Reported measurements

composition & method & unit cell \\
\hline
Ca3Al12Rh4 (P63/mmc, 293 K) & experiment & a = 8.832 Å, c = 9.533 Å, 16.95 Å³ per atom \\
Bi2NdO4Cu2Se2 (I4/mmm, powder, 295 K) & experiment & a = 3.917 Å, c = 24.525 Å \\
Ce2BiN (P4/nmm) & experiment & a = 4.755 Å, c = 9.388 Å \\
Li(Fe3Ge2)2 (R-3m, powder) & experiment & a = 5.052 Å, c = 19.675 Å \\
UTl3Cu4Se6 (P21/c, 100 K) & experiment & 23.15 Å³ per atom \\
MnPd3 (I4/mmm) & experiment & a = 3.913 Å, c = 15.496 Å, 14.83 Å³ per atom \\
Sr2InO3CuS (P4/nmm, powder) & experiment & c = 15.528 Å \\
Nb12O29 (Cmcm, orthorhombic 4x3 block shear structure, Cmcm setting, 200 K) & experiment & a = 3.832 Å, b = 20.74 Å, c = 28.89 Å \\
C8H9N3O3 (P-1, 100 K) & experiment & 9.49 Å³ per atom \\
CrN2 (P63/mmc) & experiment & a = 2.747 Å, c = 7.367 Å \\
KVH2I2O9 (P212121, 293 K) & experiment & a = 5.808 Å, b = 8.793 Å, c = 16.785 Å, 14.29 Å³ per atom \\
Sr2VO4 (I4/mmm) & experiment & a = 3.834 Å, c = 12.587 Å, 13.22 Å³ per atom \\
H7C6BrNCl (P-1, 153 K) & experiment & 11.65 Å³ per atom \\
FeCl2 (R-3m) & experiment & a = 3.603 Å, c = 17.536 Å, 21.91 Å³ per atom \\
BaSc3AgS6 (Pnma) & experiment & a = 16.154 Å, b = 11.108 Å, c = 10.914 Å, 22.25 Å³ per atom \\
Nb6.63Ni6.37 (R-3m) & experiment & a = 4.9 Å, c = 26.65 Å \\
Cu1.08Mn0.93As0.99 (P4/nmm) & experiment & a = 3.808 Å, c = 6.345 Å \\
KSrPO4 (Pnma, powder) & experiment & a = 7.347 Å, b = 5.552 Å, c = 9.617 Å \\
NaGdS2 (R-3m) & experiment & c = 19.878 Å \\
AsPd3 (I-4) & experiment & a = 9.974 Å, c = 4.822 Å \\
ZrSiS (P4/nmm) & experiment & a = 3.55 Å, c = 8.07 Å, 16.95 Å³ per atom \\
ScAgAl (P63/mmc) & experiment & c = 8.708 Å \\
Cu5P2O10 (P-1) & experiment & 11.35 Å³ per atom \\
CeO (Fm-3m, powder) & experiment & a = 5.089 Å \\
LiAl0.15Fe0.85Si2O6 (C2/c, 295 K) & experiment & a = 9.613 Å, b = 8.585 Å, c = 5.278 Å \\
Li2IrO3 (C2/m, 295 K) & experiment & a = 5.175 Å, b = 8.936 Å, c = 5.119 Å \\
ZnH4C5N2O4 (P21/c, 298 K) & experiment & 10.23 Å³ per atom \\
Na6CoS4 (P63mc) & experiment & a = 8.909 Å, c = 6.878 Å, 21.49 Å³ per atom \\
C5H7O2N3 (P-1, 293 K) & experiment & 9.54 Å³ per atom \\
Zr2Ir (I4/mcm, tetragonal CuAl2 type, 300 K) & experiment & c = 5.66 Å \\
MnV2TeO7 (P-1, 295 K) & experiment & 13.02 Å³ per atom \\
NO (P21/c) & experiment & b = 3.96 Å \\